Na4MgSi2Se6 has a bandgap of approximately 2.85 eV.

Mg(ScS2)2 possesses a bandgap of 3.0 eV.

E_g(CaMg1.42Zn0.58N2) = 2.8 eV.

With a bandgap of around 12.2 eV, MgF2 is an insulator.